- Cd2Os2O7 (Fd-3m, powder, 50 K): Piezomagnetic coefficient at 50 K: rise in net magnetization along the stress axis per MPa of uniaxial compressive stress (compression counted positive), averaged over the random grain orientations of a powder rather than along [111]; all-in/all-out antiferromagnetic state, poled by cooling under stress in 10 kOe: value (experimental) 3.49 1e-7 muB per Os per MPa